Pr4Se3O4 is characterized by a gap of 1.87 eV. Pr2Ru2O7 exhibits a gap of around 0.25 eV.